Band gap
- AgMnO2: 1.43 eV
- Na2Ta4O11: 4.3 eV
- Na6Si3S8O: 3.57 eV
- plumbic oxide (PbO2): 1.7 eV
- Mg0.27Zn0.73O: 3.92 eV
- sodium indate (NaInO2): 3.9 eV
- Sb2PbO6: 3.54 eV
- Li4WO5: 4.0 eV
- barium aluminum oxide (BaAl2O4): 5.8 eV
- Zn3Pb3TeV2O14: 3.68 eV